Cu₂EuGeS₄ has a wider band gap (2.32 eV) than Eu(CdP)₂ (1.23 eV).